Some typical values of the energy gap are 0.5 eV for RuSbTe, 1.38 eV for RuS1.96, 0 eV for Ru2Zr, 1.29 eV for RuS1.92, 0 eV for LaRu4Sb12, 0.3 eV for Al2Ru, 0.26 eV for RuSi, 1.3 eV for RuS2, 0 eV for YRu2B2C and 1.25 eV for RuS1.90.